Experimental results

When U2Ru2In (P4/mbm) is measured, the unit cell is a = 7.5 Å.

Researchers measured C4H6O4 (P21/c, 150 K) and found that its unit cell is a = 3.81 Å, b = 11.74 Å.

When Na3Fe2Se4 (Pnma) is measured, the unit cell is a = 6.9 Å, b = 10.99 Å, c = 11.13 Å, 23.5 Å³ per atom.

When IrO2 (P42/mnm, powder) is measured, the unit cell is a = 4.5 Å, c = 3.14 Å.

When LaGaO3 (Pnma, 295 K) is measured, the unit cell is b = 7.77 Å.

Researchers measured N2H8PO3F (Pna21, 293 K) and found that its unit cell is a = 7.95 Å, b = 11.34 Å, c = 6.04 Å, 9.1 Å³ per atom.

When SnAs (Fm-3m, powder) is measured, the unit cell is a = 5.72 Å.

When MnH6C2SO6 (Fddd, 291 K) is measured, the unit cell is a = 12.45 Å, b = 13.62 Å, c = 13.98 Å, 9.3 Å³ per atom.

Researchers measured Hf5Ge3 (P63/mcm, polycrystal) and found that its unit cell is c = 5.54 Å.

Researchers measured CoSb3 (Im-3, powder, skutterudite) and found that its unit cell is a = 9.03 Å.

When C6H7ClN (P-1, 173 K) is measured, the unit cell is 10.3 Å³ per atom.

Researchers measured GdRh3C0.50B0.50 (Pm-3m, cubic perovskite, 13 K) and found that its unit cell is a = 4.15 Å.

Researchers measured CeAl2 (Fd-3m) and found that its unit cell is a = 8.05 Å, 21.7 Å³ per atom.

Researchers measured K2NiHgH4C6N6O2 (C2/c) and found that its unit cell is 15.8 Å³ per atom.

When Cu2CoSnS4 (I-42m, powder) is measured, the unit cell is a = 5.4 Å, c = 10.79 Å.

When Tb2Ni2In (Cmmm, powder, orthorhombic Mn2AlB2-type, 1.55 K) is measured, the unit cell is a = 3.91 Å, b = 14.12 Å, c = 3.69 Å.

When B5H4N2 (C2/c) is measured, the unit cell is 11.3 Å³ per atom.

When Na5Sm(WO4)4 (I41/a, powder, 300 K) is measured, the unit cell is a = 11.52 Å, c = 11.42 Å.

Researchers measured Fe2.46Ni0.54P (I-4, 295 K) and found that its unit cell is a = 9.07 Å, c = 4.46 Å.

When CaB2H4O6 (C2/c) is measured, the unit cell is 8.2 Å³ per atom.

When HgAsF7 (P21/c, 150 K) is measured, the unit cell is 14.9 Å³ per atom.

Researchers measured Dy2CrSbO7 (Fd-3m, 295 K) and found that its unit cell is a = 10.2 Å.

When K4Cu4Cl10O (C2/c) is measured, the unit cell is 25.0 Å³ per atom.

Researchers measured AsS (P21/c, 293 K) and found that its unit cell is 25.0 Å³ per atom.

Researchers measured In0.832Pd0.856Au0.312 (Pm-3m) and found that its unit cell is a = 3.24 Å.

Researchers measured C14H14N4O6 (P-1, 100 K) and found that its unit cell is a = 3.67 Å, b = 7.6 Å, c = 12.48 Å.

When Ho3Ge4Pd4 (Immm) is measured, the unit cell is a = 4.12 Å, b = 6.97 Å, c = 13.78 Å, 18.0 Å³ per atom.

When Sr2Bi (I4/mmm) is measured, the unit cell is a = 5.01 Å, c = 17.68 Å, 37.0 Å³ per atom.

When Gd2O3 (Ia-3, powder, cubic) is measured, the unit cell is a = 10.82 Å.

When La1.6Ca0.4Sn2O7 (Fd-3m) is measured, the unit cell is a = 10.68 Å.

When BaPS3 (P21/c, 298 K) is measured, the unit cell is a = 6.75 Å.

When Nb2As0.5S0.5C (P63/mmc, 293 K) is measured, the unit cell is a = 3.31 Å, c = 11.72 Å.